BaCoSO has a forbidden gap of 1.3 eV.

Ba1.8H2.6I possesses a forbidden gap of 3.1 eV.

BaSbPt is a metallic conductor, and has no forbidden gap.

How wide is the forbidden gap in barium stannate (BaSnO₃)? It's 3.1 eV.

Another example is Ag₂BaSiS₄, with a forbidden gap of 2.2 eV.

The forbidden gap in BaMn₂Sb₂ amounts to approximately 0.41 eV.

Eg(BaHf0.54Zr0.46S3) = 1.94 eV.

Ba₂Cr₄GeSe₁₀ is characterized by a forbidden gap of 0.64 eV.

BaScCuS₃ possesses a forbidden gap of approximately 2.06 eV.

What is the forbidden gap of Ba₃N? It has none, as it is a metal.